{"formula": "CdTe (F-43m, zincblende/cinnabar to rock-salt, 300 K): onset of transition to the rock-salt phase on compression", "source": "measured", "value [GPa]": 4}
{"formula": "TiClO (Pmmn, powder, 300 K): Inverse linear compressibility -dp/dln(b) of the in-plane b axis of TiOCl (3.37 A, along the Ti chains) under hydrostatic pressure, not biaxial strain; zero-pressure value from a fit up to 8 GPa at 300 K, uncertainty 7 GPa; positive means the axis shortens under pressure", "source": "measured", "value [GPa]": 145}
{"formula": "Cd (P63/mmc): Experimental zero-pressure bulk modulus of hcp Cd, -V dP/dV, describing the fall of cell volume with pressure at room temperature (positive: the volume shrinks)", "source": "measured", "value [GPa]": 46}
{"formula": "Bi (R-3m): Pressure at which Bi turns bcc (Bi-V) on static compression of a foil in neon; the transition is from the intermediate host-guest phase Bi-III, not directly from R-3m", "source": "measured", "value [GPa]": 8.73}
{"formula": "RbFe(MoO4)2 (P-3m1, powder): Approximate applied pressure (all-round compression, not uniaxial stress) at which the trigonal P-3m1 crystal gradually transforms to a monoclinic C2/c phase, by way of an intermediate P-3 phase", "source": "measured", "value [GPa]": 1}
{"formula": "AlH3 (R-3c): Approximate pressure at which the slopes of the Raman wavenumbers of alpha-AlH3 against pressure change, on compression to 16.9 GPa; the authors suggest a possible monoclinic distortion", "source": "measured", "value [GPa]": 8}
{"formula": "Cd3As2 (I41/acd, tetragonal to monoclinic): tetragonal to monoclinic transition, pressure at which the XRD pattern is changed", "source": "measured", "value [GPa]": 2.92}
{"formula": "C14H10 (P21, powder): Onset pressure, on hydrostatic compression in helium, of the transition of phenanthrene from the herringbone P21 structure to a triclinic P1 phase with parallel molecules; no transition was seen at lower pressure", "source": "measured", "value [GPa]": 7.8}
{"formula": "HgS (P3121, powder): Pressure at which cinnabar HgS transforms to the rocksalt structure on compression, with no volume jump", "source": "measured", "value [GPa]": 21}
{"formula": "CeRuPO (P4/nmm): Approximate hydrostatic pressure above which the low-temperature magnetic order changes from ferromagnetic to antiferromagnetic", "source": "measured", "value [GPa]": 0.87}
{"formula": "HgSe (F-43m): Approximate extra pressure, above that at which zinc-blende HgSe becomes unstable against cinnabar, at which the metastably surviving zinc blende changes to a distorted (low-cristobalite-like) zinc-blende structure", "source": "measured", "value [GPa]": 1}
{"formula": "MnGe (P213, powder, cubic B20, 300 K): high-spin to low-spin, maximal coexistence pressure, paramagnetic state", "source": "measured", "value [GPa]": 7.2}
{"formula": "Si3N4 (P31c, powder, 295 K): Zero-pressure bulk modulus K0 = -V dP/dV of alpha-Si3N4, fitted to the shrinkage of the cell volume under static compression up to 48 GPa with K0' fixed at 4 (uncertainty 4 GPa); the compression is nearly isotropic, with c slightly stiffer than a", "source": "measured", "value [GPa]": 228.5}
{"formula": "Te (P3121, triclinic Te-II): Te-I to Te-II, first appearance on compression", "source": "measured", "value [GPa]": 4}
{"formula": "MoTe2 (P63/mmc, 2H hexagonal): semiconductor to metal transition of 2H phase", "source": "measured", "value [GPa]": 15}
{"formula": "AlN (Fm-3m, powder): Pressure at which wurtzite AlN begins to turn into rocksalt AlN on compression at room temperature (1992 study); a kinetic barrier puts this onset above the equilibrium pressure", "source": "measured", "value [GPa]": 22.9}
{"formula": "YVO4 (I41/amd, 295 K): Pressure at which zircon-type YVO4 (I41/amd) transforms to the scheelite type (I41/a) on compression at room temperature; the scheelite phase is retained on release, so this is not an equilibrium pressure", "source": "measured", "value [GPa]": 7.5}
{"formula": "Zn(IO3)2 (P21, powder, monoclinic, 300 K): first isosymmetric transition, P21 to P21", "source": "measured", "value [GPa]": 3.4}
{"formula": "PbF2 (Fm-3m, powder): Isothermal bulk modulus of PbF2 in the orthorhombic Pnma (cotunnite) structure instead of fluorite, 47.0(6) GPa from a fit up to 6.55 GPa with pressure derivative 7.9(4) (the value is the Pnma modulus, not the difference from fluorite)", "source": "measured", "value [GPa]": 47}
{"formula": "Ga2O3 (C2/m, 295 K): Pressure at which bulk monoclinic β-Ga2O3 begins to transform to corundum-type α-Ga2O3 on compression in nitrogen at ambient temperature (lower end of the reported 6.5–7 GPa; an observed onset, not the equilibrium pressure)", "source": "measured", "value [GPa]": 6.5}
{"formula": "Ba(AsPd)2 (I4/mmm, powder, 295 K): Pressure of the first discontinuity in the lattice parameters of BaPd2As2 on compression at room temperature in silicone oil; the symmetry stays I4/mmm and the lattice is much less compressible above it", "source": "measured", "value [GPa]": 12}
{"formula": "GaAs (F-43m, 300 K): Equilibrium pressure at 300 K of the transition from zinc blende GaAs to GaAs-II (an orthorhombic distortion of rocksalt, not ideal rocksalt), bracketed from rising and falling pressure; uncertainty 1.5 GPa", "source": "measured", "value [GPa]": 12}
{"formula": "Sn (Im-3m, body-centered cubic to hexagonal close-packed, 300 K): bcc to hcp on compression at room temperature", "source": "measured", "value [GPa]": 157}
{"formula": "TiH2 (I4/mmm): Zero-pressure bulk modulus K0 = -V dP/dV of tetragonal I4/mmm TiH2, from a Birch-Murnaghan fit of cell volume against pressure up to 34 GPa (fitted with K0' = 6; uncertainty 14 GPa)", "source": "measured", "value [GPa]": 146}